Ferrous orthotitanate is a semiconductor. Its bandgap is around 2.12 eV.

Consider AgSbO3 (ilmenite), which has a bandgap of about 2.4 eV.

For K3Li2Nb5O15, $E_g$ = 3.2 eV.

Ba3Sc2Ag2Se2O5 is characterized by a bandgap of 2.58 eV.

InOOH has a 3.7 eV bandgap.

The bandgap in CsBa2Nb3O10 amounts to approximately 3.25 eV.

KTaO3 (perovskite) is characterized by a bandgap of around 3.57 eV.

$E_g$(La5Ti2AgS5O7) = 2.2 eV.

Lead selenite is a wide-gap material. Its bandgap is 3.17 eV.

Caesium iodate's bandgap is around 4.2 eV.